Ca0.95Mn0.05MoO4
Band gap: 3.76 eV

calcium copper oxychloride (Ca2CuO2Cl2)
Band gap: 2.04 eV

CALGO (CaGdAlO4)
Band gap: 4.5 eV

dicalcium stannate (Ca2SnO4)
Band gap: 5.05 eV

ScCuCa0.03O2
Band gap: 3.9 eV

CASN
Band gap: 4.91 eV

Ca5Ga2Sb6
Band gap: 0.43 eV

Ca2GdSbO6
Band gap: 4.7 eV

Ca2SnS4
Band gap: 2.32 eV

dicalcium cuprate
Band gap: 1.7 eV